MoWS₄
Band gap: 1.4 eV

Ni₄Mo
Band gap: 0 eV

Mo₃Ru
Band gap: 0 eV

Mo₃Al₂C
Band gap: 0 eV

MoWC₂
Band gap: 0 eV

VMoO₅
Band gap: 1.6 eV